Consider Pb7Sb8S19, which has a forbidden gap of around 1.4 eV.

The forbidden gap is 3.47 eV in Na6ZnS4, against 2.51 eV in Li2PbSiS4.

It takes about 2.24 eV to lift an electron across the forbidden gap of GaS0.37Se0.63.